CaHg3 is a metal, with no bandgap. Calcium is a metal, with no bandgap. Eg(calcium hexaboride) = 1.0 eV. Eg(bismuth calcium niobate (CaBi2Nb2O9)) = 3.46 eV. Calcium ferrite (CaFe2O4) exhibits a bandgap of around 1.9 eV. CsCa2Nb3O10 is known to have a bandgap of 3.65 eV.